BiSCl
Energy gap: 1.89 eV

AgSbS₂
Energy gap: 1.72 eV

Pb₇Sb₈S₁₉
Energy gap: 1.4 eV

CdAlInS₄
Energy gap: 3.2 eV

HgSb₄S₈
Energy gap: 1.68 eV

Ba₂AlSbS₅
Energy gap: 2.57 eV